Experiment gives MnH9C3O4Cl2 (P21/c, 109 K) a unit cell of 10.42 Å³ per atom.
Experiments find that Ba2LuCu3O6 (P4/mmm) has a unit cell of a = 3.84 Å, c = 11.841 Å, 14.55 Å³ per atom.
Experiment gives CaCuGe (Pna21) a unit cell of a = 21.36 Å, b = 7.54 Å, c = 4.35 Å, 19.46 Å³ per atom.
Experiment gives NdBPt2 (P6222) a unit cell of a = 5.424 Å, c = 7.88 Å, 16.73 Å³ per atom.